Sr0.95La0.05TiO3 exhibits a bandgap of approximately 3.02 eV. Zr0.8Ti0.2S3 is known to have a bandgap of 1.65 eV.